The conduction band of YTaN2O lies 2.1 eV above its valence band.

How wide is the band gap in yttrium manganite? It's 1.28 eV.